The band gap of NdCoAsO is 0 eV, as it is metallic.

The accepted value for the band gap of NdCuTeO is approximately 2.26 eV.

Nd₂Se₃ is characterized by a band gap of approximately 1.6 eV.

Nd₄(GeS₄)₃ is a semiconductor whose band gap is about 2.62 eV.

For NdCuO₂, Eg = 3.14 eV.

For NdCrO₃, the band gap is around 3.1 eV.